Some typical values of the bandgap are 2.58 eV for C16H22Br6F2N2Sn, 7.0 eV for KDP, 2.45 eV for C4H4N6O5, 4.95 eV for C4H8N2O3, 15.0 eV for H2, 3.25 eV for C14H8S2, 2.53 eV for C16H24Cl4CuN2, 5.06 eV for Na2HC3N3O3, 2.85 eV for Bi2O2(BO2(OH)) and 3.8 eV for Cu6Si6O24H12.